Li₅GaSe₄'s bandgap is approximately 3.2 eV.

Going from PbGa₂S₄ to GaS, the bandgap rises from 2.38 eV to 2.5 eV.

Going from GaSb to CuGaSe₂, the bandgap rises from 0.7 eV to 1.68 eV.

Zn₃Ga₂Te₆ exhibits a bandgap of 1.53 eV.

The accepted value for the bandgap of Dy₃GaS₆ is about 2.8 eV.

GaP0.2As0.8 (E_g = 1.65 eV) is a semiconductor.

In0.14Ga0.86Sb has a 0.55 eV bandgap.

What is the bandgap of GaSe? It is 2.05 eV.